Another example is Sr2NiTeO6, with an energy gap of around 3.71 eV. What is the energy gap of Ni3TeO6? It is 2.6 eV. It takes 0.1 eV to lift an electron across the energy gap of ErNi0.96Sb. Eg(TmNiSb) = 0.26 eV. Ni3Se4 is a metal, with no energy gap. SrNi5As3 is metallic, so its energy gap is 0 eV.